Some typical values of the band-gap energy are 0 eV for DyMo6Se8, 1.2 eV for antimony triselenide, 0 eV for PbMo6Se8, 0.82 eV for Ag8SnSe6, 1.47 eV for Cu2.03Zn1.04Ge0.66Si0.31Se4 and 1.55 eV for EuCu2SnSe4.